Sr₂SnO₄ is characterized by a band gap of 4.6 eV.

$E_g$(Gd₂MoO₆) = 3.28 eV.